| formula | unit cell, lab-measured |
|---|---|
| H4C2SeSO (P212121, 213 K) | a = 8.194 Å, b = 8.266 Å, c = 12.954 Å, 12.19 Å³ per atom |
| Zn0.4Cd0.6Te (F-43m) | a = 6.326 Å |
| N(CH3)4CdBr3 (P63/m, hexagonal phase II, 250 K) | a = 9.388 Å, c = 6.996 Å |
| Ca21Mn4Bi18 (C2/c, 120 K) | 30.35 Å³ per atom |
| H7C6N3 (P21/c, 293 K) | 10.56 Å³ per atom |
| KAs4ClO6 (P6/mmm) | a = 5.252 Å, c = 8.88 Å, 17.68 Å³ per atom |
| La5Ti2AgS5O7 (Pnma) | a = 19.593 Å, b = 3.996 Å, c = 18.297 Å, 17.91 Å³ per atom |
| Na3Li3Ti2F12 (Ia-3d) | a = 12.498 Å, 12.20 Å³ per atom |
| Ta1.6Zr0.4C0.96 (P-3m1) | c = 4.96 Å |
| Nb10Se40I3 (P2/c, 100 K) | 26.74 Å³ per atom |
| VGaCo2 (Fm-3m) | a = 5.782 Å, 12.08 Å³ per atom |
| NbCl5 (P21/c) | 26.72 Å³ per atom |
| Li4.85Ga4.15 (P-3m1) | a = 4.375 Å, c = 8.257 Å |
| TiNi (P21/m, powder) | a = 2.904 Å, b = 4.121 Å, c = 4.649 Å |
| CsIO4 (Pnma) | a = 5.863 Å, b = 6.035 Å, c = 14.377 Å, 21.20 Å³ per atom |
| Ca5Pb3Cu (P-3c1) | a = 9.413 Å, c = 7.052 Å |
| TbTe3 (Cmcm) | c = 4.314 Å |
| CsInP2O7 (P21/c, 293 K) | 15.17 Å³ per atom |
| GdNi0.63Sb2 (P4/nmm, 298 K) | a = 4.31 Å, c = 9.397 Å |
| Rb2Pu(Cl2O)2 (C2/m, 100 K) | a = 11.383 Å, b = 7.534 Å, c = 5.503 Å |
| Na2CaVP2O9 (Pnma) | a = 10.523 Å, b = 6.558 Å, c = 10.054 Å, 11.56 Å³ per atom |
| Y2Br3 (C2/m, powder) | a = 16.463 Å, b = 3.898 Å, c = 10.695 Å |
| Mg0.37Fe0.48Ca0.04Na0.04Mn0.03Al0.03Cr0.01SiO3 (R-3) | a = 4.748 Å, c = 13.665 Å |
| Na3SbS4 (P-421c, powder, tetragonal) | a = 7.16 Å, c = 7.291 Å |
| LiCeSn (F-43m) | a = 6.866 Å, 26.97 Å³ per atom |
| HoH6C6SNO8 (P21/c, 293 K) | 11.16 Å³ per atom |
| Sr2NiO3Cl (P4/nmm, powder) | a = 3.856 Å, c = 14.432 Å |
| C7H4O (P21/c, 230 K) | 9.86 Å³ per atom |
| DyVO4 (I41/a, powder) | a = 5.041 Å, c = 11.269 Å |
| Mn3As2 (C2/c, powder, monoclinic, canted magnetic phase, 3 K) | a = 13.086 Å, b = 3.659 Å, c = 17.833 Å |
| LaIn6Ni3 (Pmmn) | a = 4.388 Å, b = 7.574 Å, c = 12.11 Å, 20.12 Å³ per atom |
| Na3FeSe3 (P21/c) | 24.98 Å³ per atom |